composition	elastic constant C66 (measured) [GPa]
Mn3.019Sn0.981 (P63/mmc, 300 K)	51
Ba3CoSb2O9 (P63/mmc, 100 K)	53
SiO2 (P41212)	26
Ca0.9988Sr0.0012CO3 (Pnma)	28